Reported measurements

According to lab measurements, Al2Si2H4O9 (Cc) has a unit cell of 9.63 Å³ per atom.